Some typical values of the forbidden gap are 2.38 eV for K₂Na₂Sn₃S₈, 3.88 eV for Na₃Sn₂ClF₆, 0.82 eV for NaSb and 2.3 eV for NaFe(WO₄)₂.